The band gap of ThP is 0 eV, as it is metallic. CdP2 is a semiconductor. Its band gap is 2.02 eV. For Cd2P3Cl, E_g = 1.87 eV. OsP4's band gap is 0.4 eV. YP and MnPS3 have band gaps of 1.0 and 3.0 eV, respectively.